- Co (Fm-3m): Formation energy of one Co vacancy in fcc cobalt, from vacancies in thermal equilibrium at high temperature (positive: it costs energy to make the vacancy): value (experimental) 1.91 eV